EuPd₂Sb₂ is a metal (Eg = 0 eV).

PdAuScAl is a metal (Eg = 0 eV).

CePd₂In is a metal (Eg = 0 eV).

FePd₃ is a metallic conductor, and has no band gap.

The band gap in Pb₂TiOF(SeO₃)₂Cl amounts to about 3.34 eV.

RbPbPSe₄ is characterized by a band gap of 2.07 eV.